For Ag₂MoO₄, the band gap is around 3.38 eV.

AgIn₅S₈ is a semiconductor whose band gap is 1.8 eV.

AgF₂ possesses a band gap of about 2.2 eV.

The band gap is 2.56 eV in Ag₂CdSiS₄, against 1.55 eV in Ag₂In₂GeSe₆.

The band gap in AgLu(MoO₄)₂ amounts to 3.08 eV.